What is the band gap of Ti0.77Ge0.23O2? It is approximately 3.03 eV.

For MnCu₂GeSe₄, $E_g$ = 1.48 eV.

The accepted value for the band gap of GeO₂ (rutile) is approximately 4.68 eV.

IrGe is a metal ($E_g$ = 0 eV).

SrGeOSe₂'s band gap is around 3.16 eV.

The band gap of Hf₅Ge₃ is 0 eV, as it is metallic.